Another example is BaFe2(PO4)2, with a band gap of 1.5 eV. BaZnGeSe4 is a semiconductor with a band gap of around 2.46 eV. The valence and conduction bands of BaSrInO3F are separated by 4.08 eV. How wide is the band gap in BaCuTeF? It's 2.3 eV. It takes 3.55 eV to lift an electron across the band gap of BaNb2P2O11. CuBaSiTe3 is a semiconductor. Its band gap is around 1.65 eV.